Y2GdSbO7 possesses an energy gap of around 2.44 eV.

The accepted value for the energy gap of Pb2NbO2(SeO3)2Cl is about 3.67 eV.

Bi3O4Cl has an energy gap of around 2.8 eV.

Ba2Mg(BO2)6 is an insulator. Its energy gap is about 6.97 eV.

With an energy gap of 1.12 eV, europous oxide is a semiconductor.

The energy gap in lanthanum vanadite (LaVO3) amounts to 1.1 eV.

The energy gap of calcium iridate (0.34 eV) is narrower than that of Sr5Ta4O15 (4.75 eV).

Eg(Gd3Ga3Al2O12) = 5.96 eV.

The energy gap of Gd3WO6Cl3 is 3.65 eV.